| compound | refractive index, lab-measured |
|---|---|
| Zn2Cu(AsO4)2 (P-1, at 589 nm, least principal value) | 1.795 |
| CaMgAsO4F (C2/c, at 589 nm, least principal value) | 1.64 |
| MoO3 (Pnma, at 900 nm, least principal value) | 1.99 |
| Cs2CuS2O14H12 (P21/c, powder, at 589 nm, middle principal value) | 1.506 |
| Eu2SiO4 (P21/c, at 589 nm, middle principal value, 295 K) | 1.893 |
| CdSb (Pbca, at 3000 nm, greatest principal value) | 4.78 |
| Lu2O3 (Ia-3, polycrystal, at 1060 nm) | 1.91 |
| Mg2GeO4 (Pnma, powder, at 589 nm, greatest principal value) | 1.765 |
| Ga2O3 (Pna21, film, 185 nm, at 633 nm) | 1.94 |
| AlSi2HO6 (P-1, at 589 nm, middle principal value) | 1.589 |
| K2PtCl6 (Fm-3m, powder, at 589 nm) | 1.823 |
| TiO2 (P42/mnm, at 546 nm, along c, 293 K) | 2.958 |
| MgAl2O4 (Fd-3m, at 589 nm) | 1.714 |
| BAs (F-43m, at 908 nm) | 3.04 |
| Al0.279Ga0.721N (P63mc, at 632.8 nm, in the basal plane) | 2.271 |
| Hg2Br2 (I4/mmm, at 632.8 nm, in the basal plane) | 2.1273 |